Forbidden gap
- Pb3Nb4O13: 2.95 eV
- Li2PbSiS4: 2.51 eV
- PbBi2Se4: 0.32 eV
- ScNb(PbO3)2: 3.2 eV